The gap is 2.19 eV for rubidium hexabromotellurate(IV) (Rb2TeBr6), 4.96 eV for Rb2HC3N3O3, 1.45 eV for RbCu2VS4, 10.3 eV for rubidium fluoride, 2.2 eV for RbSmGeSe4, 2.6 eV for Rb2AgPS4, 0 eV for Rb0.25WO3, 4.0 eV for rubidium iodate (RbIO3), 3.27 eV for Rb7Sb3Cl16 and 1.75 eV for RbHgSbSe3.